The accepted value for the bandgap of CaMgSi is 0.26 eV.

Fe2SiSe4 has a 0.66 eV bandgap.